Table 6. Band gap of some solids
Material	E_g (eV)
TaBe12	0
CsBe2BO3F2	8.23
NbBe12	0
Be22W	0
Be5Os	0
beryllium aluminum oxide	9.0